Band gap
- Nb3Ga: 0 eV
- LiNb0.55Ta0.45O3: 3.97 eV
- strontium iron niobate: 2.06 eV
- NbReSi: 0 eV